Bandgap
- uranium (U): 0 eV
- UCoGa: 0 eV
- USbTe: 0 eV
- uranium diboride (UB2): 0 eV